Nd4(GeS4)3 is a semiconductor whose band gap is around 2.62 eV. What is the band gap of NdMo6S8? It has none, as it is a metal. The accepted value for the band gap of neodymium ditelluride is about 0.48 eV. Take the band gap of Nd2SO2 to be around 4.28 eV. Neodymium (Nd) is a metal (E_g = 0 eV). Nd4InSbS9 (E_g = 2.12 eV) is a semiconductor. NdOs4Sb12 has a band gap of 0 eV. It is a metal. The conduction band of BaNbO(IO3)5 lies approximately 3.64 eV above its valence band. Nb5Se4 is a metal, with no band gap. NbCu3Se4 is a semiconductor. Its band gap is around 2.14 eV.